UNi2In is a metal, with no band gap.

InTlSnS4 is a semiconductor with a band gap of 1.8 eV.

AgInTe2 is a semiconductor with a band gap of approximately 0.96 eV.

Ba2YInTe5 is a semiconductor with a band gap of about 1.36 eV.

NaInS2 is known to have a band gap of 2.3 eV.

InSe is a semiconductor with a band gap of approximately 1.25 eV.